Ag₇PbP₃S₁₂
Band gap: 2.09 eV

HgGaInS₄
Band gap: 2.41 eV

BS
Band gap: 3.1 eV

CaIn₂S₄
Band gap: 1.98 eV

Cd₄GeS₆
Band gap: 2.52 eV

ZnS0.7O0.3
Band gap: 3.1 eV

BaHf0.057Zr0.943S3
Band gap: 1.87 eV

Zn0.05Cd0.95S
Band gap: 2.48 eV

Li₂In₂SiS₆
Band gap: 3.61 eV

Sr₂ZnSn₂OS₆
Band gap: 3.52 eV